What is the band gap of Ni₃B? It has none, as it is a metal. The band gap of NbB is 0 eV, as it is metallic. The band gap of CrB is 0 eV, as it is metallic. KBe₂BO₃F₂ is characterized by a band gap of about 8.43 eV. For Co₂B, the band gap is zero. B₄C is characterized by a band gap of 2.09 eV.